Forbidden gap
- ytterbium monotelluride (YbTe): 1.8 eV
- Zn0.1Cd0.9Te0.1S0.9: 2.16 eV
- Ge(BiTe2)2: 0.2 eV
- PbTe0.65Se0.35: 0.3 eV
- CsZnGdTe3: 2.12 eV
- Se0.5Te0.5: 0.75 eV
- TeY: 0 eV
- trinickel tellurate: 2.6 eV
- Cd5Te4Se: 1.43 eV
- Ca2CdTeO6: 3.9 eV